What is the forbidden gap of Nb4AlC3? It has none, as it is a metal.

It takes approximately 3.9 eV to lift an electron across the forbidden gap of Sr2YNbO6.

The forbidden gap of NbSe3 is 0 eV, as it is metallic.

The valence and conduction bands of Tl3NbS4 are separated by about 2.58 eV.